HfS1.66Se0.34 and Ga0.995B0.005Se have band gaps of 1.73 and 1.96 eV, respectively. Ba(CuSe)2 (E_g = 1.63 eV) is a semiconductor. The band gap in BaFe1.79Se3 amounts to about 0.3 eV. Ba4SiSb2Se11 is a semiconductor whose band gap is 1.43 eV. Another example is aluminum selenide, with a band gap of around 3.1 eV.